ZrBe13 is metallic, so its band gap is 0 eV. For KBe2BO3F2, Eg = 8.43 eV. RhBe2 is metallic, so its band gap is 0 eV. The band gap in Cd0.9Be0.1Te amounts to around 1.72 eV. The band gap of CeBe13 is 0 eV, as it is metallic. For Cd0.99Be0.01Te, Eg = 1.53 eV.